| Material | E_g (eV) |
|---|---|
| UIr₃ | 0 |
| SrIrO₃ | 0 |
| UIr₂Si₂ | 0 |
| Ir₆In₃₂S₂₁ | 1.48 |
| Ir₃La₇ | 0 |
| iridium diphosphide | 1.1 |